ZrMo2 is a metallic conductor, and has no energy gap. The valence and conduction bands of NaAl(MoO4)2 are separated by 4.5 eV. BMo2 is a metal ($E_g$ = 0 eV). Another example is La2MoO6, with an energy gap of 3.65 eV. The energy gap of Mo3Pt is 0 eV, as it is metallic. Mo2Re is a metallic conductor, and has no energy gap. TmMo6S8 is a metal ($E_g$ = 0 eV). The energy gap of Ni4Mo is 0 eV, as it is metallic. Mo3Al2C is a metal ($E_g$ = 0 eV). Mo3Os is a metal ($E_g$ = 0 eV).